Consider Tl₄PbI₆, which has a band gap of 2.35 eV.

The band gap in InTlSnS₄ amounts to 1.8 eV.

How wide is the band gap in TlCl? It's 3.2 eV.

Nb₃Tl is a metal, with no band gap.

For Tl₄PbSe₃, the band gap is 0.34 eV.

Consider Tl₂Te₃, which has a band gap of 0.7 eV.